GaHoPd (Pnma, with collinear moments, at 1.5 K, by neutron diffraction) | measured | magnetic order antiferromagnetic
Ni2MnIn (Fm-3m, L2_1 Heusler, cubic) | measured | magnetic order ferromagnetic
EuCu2Ge2 (I4/mmm, of the Eu moments, at 2 K, by magnetic susceptibility and Mössbauer spectroscopy, on single crystals, for Eu) | measured | magnetic order antiferromagnetic
NdMn1.4Co0.6Si2 (I4/mmm, ThCr2Si2-type tetragonal, 40 K) | measured | magnetic order antiferromagnetic
Fe2Si2Yb (I4/mmm, of the Yb moments, at low temperature, for Yb) | measured | magnetic order antiferromagnetic
Tb4PdGa12 (Im-3m, by magnetic measurements, on a single crystal, at low temperature) | measured | magnetic order antiferromagnetic
ErZrSb (I4/mmm, incommensurate, with k = (0.158, 0, 0), at 2 K, by neutron diffraction) | measured | magnetic order antiferromagnetic
Co2MnGa (Fm-3m, L2_1 full Heusler) | measured | magnetic order ferromagnetic
Mg0.5Zn0.5Fe2O4 (Fd-3m, ceramic, cubic spinel) | measured | magnetic order ferrimagnetic
Sr3Fe2O5Br2 (I4/mmm, in a G-type pattern, at 4 K, by neutron diffraction, on a polycrystal) | measured | magnetic order antiferromagnetic
PrCoO3 (Pnma, down to 12 K, by neutron diffraction, on a powder) | measured | magnetic order none
ErAl3 (Pm-3m, down to 2 K, by magnetisation measurements, on a single crystal) | measured | magnetic order antiferromagnetic
NdAuAl4Ge2 (R-3m, rhombohedral, triangular Nd layers) | measured | magnetic order antiferromagnetic